It takes about 1.71 eV to lift an electron across the forbidden gap of SiP.

How wide is the forbidden gap in CdP₂? It's 2.02 eV.

What is the forbidden gap of PdPS? It is 1.4 eV.

Rb₃Ti₃P₅O₂₀'s forbidden gap is around 3.54 eV.

What is the forbidden gap of KB₃P₂S₁₀? It is 3.49 eV.

TiOsP is metallic, so its forbidden gap is 0 eV.